Experimental results

KSnSb (P63mc) by measurement -> unit cell a = 4.35 Å, c = 13.14 Å, 35.9 Å³ per atom
Sm3AuO6 (P-1) by measurement -> unit cell 14.5 Å³ per atom
C12H14CoN4O6 (P-1, 298 K) by measurement -> unit cell 9.9 Å³ per atom
Na2BH4ClO4 (P4/nmm) by measurement -> unit cell a = 7.26 Å, c = 4.85 Å, 10.6 Å³ per atom
NH11CdC9O6Cl2 (P-1, 300 K) by measurement -> unit cell 11.4 Å³ per atom
Ga10GePb3O20 (C2/m) by measurement -> unit cell 13.0 Å³ per atom
SiH14C4N2F6 (P-1, 296 K) by measurement -> unit cell 8.6 Å³ per atom
CsB5O8 (Pbca) by measurement -> unit cell a = 8.43 Å, b = 21.41 Å, c = 8.7 Å, 14.0 Å³ per atom
C30H34Cl2N2 (P21/c, 173 K) by measurement -> unit cell b = 4.49 Å
Lu3InN (Pm-3m) by measurement -> unit cell a = 4.67 Å, 20.4 Å³ per atom
Cs5SiP3 (Pnma) by measurement -> unit cell a = 14.14 Å, b = 6 Å, c = 15.5 Å, 36.5 Å³ per atom
C7H11N3O3 (P-1, 90 K) by measurement -> unit cell 8.9 Å³ per atom
AgSn2Te3 (Fm-3m, 295 K) by measurement -> unit cell a = 6.11 Å
AgSbC2N2Cl2F6 (P2/c) by measurement -> unit cell 18.7 Å³ per atom
Ca3Mn1.1Ru0.9O7 (Cmc21, orthorhombic n=2 Ruddlesden-Popper, Bb21m, 10 K) by measurement -> unit cell c = 19.45 Å
C12H6N2O2S (P21/c, 120 K) by measurement -> unit cell 11.0 Å³ per atom